The conduction band of Li2Ti6O13 lies around 3.52 eV above its valence band. Take the bandgap of La4Se3O4 to be around 1.89 eV. The bandgap of ScV0.6P0.4O4 (3.2 eV) is narrower than that of CsMg0.25W1.75O6 (3.5 eV). Ba2V2O7 is known to have a bandgap of approximately 3.09 eV. For GdV2BiO8, the bandgap is approximately 2.6 eV. What is the bandgap of Sr2CdTeO6? It is 3.8 eV. CrFeO3 is a semiconductor with a bandgap of 1.67 eV. GaFeO3 has a bandgap of 2.7 eV. Ca3Cu2O4Cl2's bandgap is 1.4 eV.